Sb2PbO6 has a 3.54 eV energy gap. BeO is an insulator whose energy gap is 10.6 eV. NbO2 exhibits an energy gap of around 0.88 eV. Ca2Ge7O16 (Eg = 5.5 eV) is an insulator. What is the energy gap of Ti0.997V0.003O2? It is 3.16 eV. The energy gap in LaCuOTe amounts to about 2.31 eV. Eg(KAl0.33Te1.67O6) = 2.05 eV. The conduction band of Ba2In2Si3O10S lies approximately 4.64 eV above its valence band. The energy gap in Bi4O7 amounts to 1.82 eV. For K4Ce2Ta10O30, the energy gap is about 2.3 eV.